Table 2. Energy gap of some solids
Material	Eg (eV)
Ba₂AsSbSe₅	1.43
Ba₂Sb₂O₂S₃	2.78
Nb₃Sb	0
InSb₂Se₄Br	1.35
RuSb	0
SbI₃	2.3